Experimental results

composition	formation enthalpy (experimental) [kJ/mol]
KIO2F2 (Pca21, 298 K)	-876.5
LiFePO4 (Pnma)	-1616
Bi25FeO39 (I23, 298.15 K)	-7701
CuAsS (Pnma, at 298 K, by electromotive force measurements)	-64.3
CaAg2 (Imma, by solution calorimetry)	-72
IrSi (Pnma)	-129
AuCl (I41/amd, 298 K)	-35
Ca14Si19 (R-3c, powder, 298 K)	-1465
MgB2 (P6/mmm)	-51.5
BiSI (Pnma, powder, 298 K)	-116.3
CuSe (P63/mmc, powder, 298.15 K)	-33.5
NaMgF3 (Pnma, 298 K)	-1716
N2O5 (P63/mmc, at 298 K)	-43.1
Na3Sb (P63/mmc)	-212.5
NdBr3 (Cmcm, powder, 298.15 K)	-873.4
GeO2 (P3121, 298 K)	-550
RbI3 (Pnma, 298.15 K)	-346.4
V5O9 (P-1, powder, 298.15 K)	-3393
CuCl2 (C2/m, 298 K)	-219.1
GdPb3 (Pm-3m, give or take 0.021, a preliminary result, at room temperature, by direct calorimetry)	-180
Cs2Mo3O10 (C2/c, powder, monoclinic, 298.15 K)	-3075
La5Pb3 (P63/mcm, 300 K)	-577
NaZnF3 (Pnma, powder, 298 K)	-1344
BaCrO4 (Pnma)	-1446
Na2ZrO3 (C2/c, powder, 298.15 K)	-1686
CrB2 (P6/mmm, 298 K)	-119.4
TiH1.5 (Fm-3m, 323 K)	-98.39
InP (F-43m, give or take 0.023, from red phosphorus, at 298 K, by solution calorimetry in liquid tin)	-70.2
SnSe (Pnma, 298 K)	-91
Cs2MoO4 (Pnma, 298.15 K)	-1514
USb (Fm-3m, 298.15 K)	-138.1
LaZn2 (Imma, powder, 298 K)	-101.1